formula, source, value [V]
"Pd (Fm-3m, surface, (111) face, fcc, 300 K): work function change (increase) on CO adsorption at saturation, coverage 1/2, relative to clean surface", experimental, 0.985